The valence and conduction bands of LiEuAsS₃ are separated by about 2.0 eV.

Tl₄SiS₄ ($E_g$ = 2.2 eV) is a semiconductor.

The conduction band of PdSSe lies 0.65 eV above its valence band.

How wide is the band gap in Tl₂SiS₃? It's approximately 2.6 eV.